Table 6. Band gap of some solids
Material	$E_g$ (eV)
CsCdTbSe3	2.67
Cs3AuP2Se8	2.24